Take the band gap of MgSiN2 to be 5.6 eV.

The valence and conduction bands of Ca2MgSi2O7 are separated by about 7.0 eV.

Consider Li2MgGeO4, which has a band gap of 5.47 eV.

The band gap of Sr2MgWO6 is about 3.6 eV.

Cd0.45Mg0.55Se (Eg = 2.82 eV) is a semiconductor.

Mg0.457Mn0.543SiN2 is known to have a band gap of approximately 3.6 eV.

It takes 1.8 eV to lift an electron across the band gap of MgBi2O6.

What is the band gap of Mg? It has none, as it is a metal.

It takes 1.26 eV to lift an electron across the band gap of La3LuSe6.

With a band gap of 3.7 eV, ZnLu2S4 is a wide-gap material.